Table 9. Band gap of some solids
Material	E_g (eV)
manganese germanium nitride	2.5
neptunium nitride	0